Another example is AgInO2, with a band gap of about 1.92 eV. AgMnO2's band gap is 1.43 eV. The valence and conduction bands of Ag5P(S2Cl)2 are separated by 2.71 eV. AgFeSe2 is a narrow-gap material whose band gap is 0.23 eV.